What is the band gap of BaNbO(IO3)5? It is around 3.64 eV.

BiFeWO6 has a 2.35 eV band gap.

What is the band gap of Ba3GeO? It is around 0.58 eV.

Eg(Ca0.999Eu0.001MgSi2O6) = 7.9 eV.

Another example is Y2Ti2O5S2, with a band gap of approximately 1.9 eV.

The valence and conduction bands of Co(SbO3)2 are separated by about 1.82 eV.

The accepted value for the band gap of Li2HfTeO6 is 3.98 eV.

Take the band gap of Pb2Ge(SeO3)4 to be approximately 4.1 eV.

Eg(Lu2Si2O7) = 7.15 eV.

For Nd3WO6Cl3, the band gap is 3.66 eV.